MnTa4S8 is a metal (E_g = 0 eV).

For manganese difluoride (MnF2), the bandgap is 9.0 eV.

Mn(BiTe2)2 possesses a bandgap of approximately 0.17 eV.

The accepted value for the bandgap of Sr2MnGe2O7 is approximately 3.5 eV.